Mn2Ga2S5
Band gap: 1.58 eV

platinum disulfide (PtS2)
Band gap: 0.95 eV

Ag2BaGeS4
Band gap: 2.12 eV

SrNdCuS3
Band gap: 1.94 eV

HfS1.36Se0.64
Band gap: 1.66 eV

RbTaGeS5
Band gap: 1.92 eV

copper antimony disulphide (CuSbS2)
Band gap: 1.5 eV

BiCuSO
Band gap: 1.07 eV

Pb2As2S5
Band gap: 1.64 eV

ZrSnS3
Band gap: 1.16 eV